Consider Zn0.95Mg0.05O, which has a bandgap of 3.26 eV.

ZnP₂ (P41212) is a semiconductor whose bandgap is approximately 2.21 eV.

ZnLa₂Se₄ has a 1.86 eV bandgap.

With a bandgap of 3.67 eV, zinc sulphide is a wide-gap material.